For NbGe₂, the band gap is zero.

LuGe₂ has a band gap of 0 eV. It is a metal.